Experimental results

composition	value (measured) [muB per Fe atom]
Fe4N (Pm-3m, film, 10 K): Saturation moment of ferromagnetic Fe4N at 10 K, averaged per Fe atom over the corner and face-centre sites	2.3
VSe2 (P-3m1): Magnetic moment per Fe atom in 1T-V1-xFexSe2 with Fe replacing one V in three (x = 1/3); a paramagnetic moment of low-spin Fe, not an ordered one	0.6
Cr (Im-3m): Magnetic moment per Fe atom in bcc Cr with 12 and 14 at.% Fe, from magnetization nearly saturated in a pulsed field of 33 T	1.8
InAs (F-43m, film, 10 K): Average saturation magnetic moment per doped Fe atom at 10 K, with 8% of In replaced by Fe (electron-doped, ferromagnetic film; the average includes paramagnetic and Fe-rich zinc-blende regions)	1.7